Measured properties

composition	value (measured) [1/TPa]
KCdAg3(CN)6 (P312, powder): linear compressibility along c under hydrostatic pressure	-21
AgC4N3 (Ima2, powder): Area compressibility of the (010) layer plane, -dln(a*c)/dp, under hydrostatic pressure from 0 to 0.615 GPa; negative means that the layers' area grows as pressure rises (uncertainty 0.8)	-7.5
C5H5N3O (P-1, powder, 295 K): Middle principal linear compressibility -(1/L)dL/dP of triclinic delta-pyrazinamide (axis -0.518a - 0.824b + 0.230c), fitted to X-ray data up to 1.65 GPa (positive means contraction under pressure)	15
Si (Fd-3m, 295 K): piezoresistance coefficient π11 (relative change of the resistivity along [100] per unit of tensile stress along [100]; positive means that it rises) of n-type silicon with 9e18 donors per cm3, at room temperature	-710
C5H5N3O (P-1, powder, 295 K): Volume compressibility -(1/V)dV/dP of triclinic delta-pyrazinamide at 295 K, from X-ray cell volumes between about 0.01 and 1.65 GPa (positive means the cell shrinks under pressure)	73